Experimental results

| formula | unit cell, experimental |
|---|---|
| Ba2Ca(BO3)2 (C2/m) | a = 9.636 Å, b = 5.432 Å, c = 6.635 Å |
| CaPdF6 (R-3, powder) | a = 5.19 Å |
| CsYZnTe3 (Cmcm, 153 K) | a = 4.386 Å, b = 16.712 Å, c = 11.61 Å |
| SrFeSnP3O12 (R-3) | a = 8.398 Å, c = 22.874 Å, 12.94 Å³ per atom |
| CaC2S2N2 (C2/c) | 17.37 Å³ per atom |
| MnAlCu2 (Fm-3m, powder) | a = 5.953 Å |
| H6C2SO2 (Cmcm, 4 K) | a = 7.129 Å, b = 7.932 Å, c = 7.177 Å, 9.22 Å³ per atom |
| GdRh3C0.75B0.25 (Pm-3m, cubic perovskite, 13 K) | a = 4.144 Å |
| Zn5Se4S (F-43m) | a = 5.633 Å |
| C8H12N8O5 (P-1, 298 K) | 9.04 Å³ per atom |
| KZrF5 (P-1, 293 K) | 13.64 Å³ per atom |
| NaZr2PdF11 (C2/m) | 14.82 Å³ per atom |
| NdMg3 (Fm-3m) | a = 7.391 Å, 25.23 Å³ per atom |
| MnBiO3 (C2/c, 4.8 K) | a = 9.569 Å, b = 5.602 Å, c = 9.879 Å |
| PrPt (Cmcm, polycrystal) | b = 10.899 Å |
| H16C6Br2N2O (Pca21, 150 K) | a = 12.383 Å, b = 8.319 Å, c = 9.881 Å, 9.42 Å³ per atom |
| Bi3Te2S (P-3m1) | a = 4.316 Å, c = 23.43 Å |
| SrFAg0.5Bi1.5S3 (P4/nmm, tetragonal layered, Ag/Bi disordered, 293 K) | a = 4.09 Å, c = 19.364 Å |
| Pb0.944Cd0.056Te (Fm-3m, rock salt solid solution, 300 K) | a = 6.437 Å |
| NiPSSe2 (C2/m) | c = 6.841 Å |
| CaAlSiO4F (C2/c, powder, 295 K) | b = 8.506 Å |
| H3C5BrO2 (Pna21, 173 K) | a = 10.664 Å, b = 13.107 Å, c = 3.934 Å, 12.50 Å³ per atom |
| ZnCdC4Se4N4 (I-4, 291 K) | a = 11.331 Å, c = 4.631 Å, 21.24 Å³ per atom |
| V2Co3O8 (Cmce) | a = 6.03 Å, b = 11.5 Å, c = 8.3 Å, 11.07 Å³ per atom |